composition, source, value [at.% Si]
"Ag (Fm-3m, 1109 K): Maximum equilibrium solubility of Si in solid fcc Ag in contact with solid Si, reached at 836 °C", experimental, 0.93